For Hg0.8Cd0.2Te, $E_g$ = 0.17 eV. Cd0.5Ca0.5O exhibits a band gap of around 2.83 eV.